| Crystal | Bandgap (eV) |
|---|---|
| antimony(III) selenide (Sb2Se3) | 1.2 |
| Bi0.6Sb1.4Te3 | 0.18 |
| RbSb | 0.88 |
| Ce3Pt3Sb4 | 0.08 |
| antimony(III) iodide | 2.3 |
| Sr2GaSbO6 | 3.83 |